Tb3Cu4Si4 (Immm) | lab-measured | unit cell a = 4.12 Å, b = 6.52 Å, c = 13.68 Å, 16.7 Å³ per atom
Ba2GeSe1.53Te2.47 (P21/m) | lab-measured | unit cell a = 7.46 Å, b = 7.32 Å, c = 9.37 Å
C3H6O4N2 (P21/c, 100 K) | lab-measured | unit cell 9.3 Å³ per atom
NiSbS (P213, powder) | lab-measured | unit cell a = 5.93 Å